KTiAsO5 is a wide-gap material whose band gap is 3.29 eV.

Chromium orthoniobate (CrNbO4) is known to have a band gap of 2.39 eV.